Lutetium manganite (LuMnO3) is known to have a band gap of about 1.1 eV. Ir2Lu has no band gap: it is a metal. Lutetium(III) iodide is known to have a band gap of 4.2 eV. LuAl3 is a metal, with no band gap. LuB2Ru3 is a metallic conductor, and has no band gap. Lu0.5Ho0.5VO4 has a band gap of approximately 3.68 eV. Take the band gap of Cu0.11Li0.89GaO2 to be around 3.0 eV. With a band gap of approximately 8.0 eV, lithium oxide (Li2O) is an insulator. The band gap of K0.8Ti1.73Li0.27O4 is 3.79 eV. Li2La2Ti3O10 exhibits a band gap of 3.64 eV.